The bandgap is 0 eV for Mn3P and 1.31 eV for manganese metavanadate.